LiGa0.55In0.45Te2 is characterized by a forbidden gap of 1.84 eV. GaP0.2As0.8 has a 1.65 eV forbidden gap.